Band gap
- HoB₆: 0 eV
- SiB₃: 2.0 eV
- BaAlBO₃F₂: 7.52 eV
- ZrB: 0 eV
- CeCo₁₂B₆: 0 eV
- Re₇B₃: 0 eV
- B₄Rh₄Sm: 0 eV
- B₁₂Y: 0 eV
- LuB₂Ru₃: 0 eV
- B₂S₃: 3.7 eV